Cu2BaSnS4 has an energy gap of 1.95 eV. Cu0.2Ag0.8InTe2's energy gap is 0.93 eV. Consider Ba3Sc1.5In0.5O5Cu2S2, which has an energy gap of around 2.8 eV. The energy gap of SnCu5 is 0 eV, as it is metallic. The conduction band of Na2CuSbS3 lies about 1.8 eV above its valence band. EuCu2SnSe4's energy gap is 1.55 eV.